Table 3. Energy gap of some solids
Material	$E_g$ (eV)
UAsS	0
LaSF	2.8
C₃₀H₃₈N₂O₂S₂	2.52
Cu2CdGeS0.8Se3.2	1.45